Another example is LiGaS2, with a band gap of 4.15 eV.

ThSO is known to have a band gap of 2.22 eV.

Ba8Sn4S15's band gap is approximately 2.31 eV.

How wide is the band gap in SnS1.2Se0.8? It's 1.71 eV.

Na2Ga2SiS6 is a wide-gap material whose band gap is 3.93 eV.

The valence and conduction bands of TaCuS3 are separated by 1.24 eV.